The bandgap of ZrCo2Zn20 is 0 eV, as it is metallic. Cobalt dichloride is characterized by a bandgap of 3.35 eV. TiCo is a metal (Eg = 0 eV). Another example is cobalt phosphosulphide, with a bandgap of 0.4 eV.